| Material | Eg (eV) |
|---|---|
| Sr2Nb2O7 | 3.9 |
| MgWO4 | 4.06 |
| Ca3Fe2Cl2O5 | 2.08 |
| BiMn2O5 | 1.2 |
| Pb2Se2O7 | 3.49 |
| V5O9 | 0.2 |
| Y3Ga5O12 | 6.6 |
| C3H7NO2S | 4.68 |
| Sr2MnGe2OS6 | 3.2 |
| Sr2Ta2O7 | 4.6 |